By experiment, one obtains for Ca3PCl3 (Pm-3m) a unit cell of a = 5.683 Å.

By experiment, one obtains for DyInPd2 (Fm-3m) a unit cell of a = 6.72 Å.

By experiment, one obtains for Lu0.99Nd0.01AlO3 (Pnma) a unit cell of b = 7.294 Å.

Measurements on Zn2Si3Pb4SO15 (P21) yield a unit cell of 14.39 Å³ per atom.